Another example is Ho2O3, with a band gap of 5.3 eV. With a band gap of approximately 2.3 eV, Nb2Sn2O7 is a semiconductor.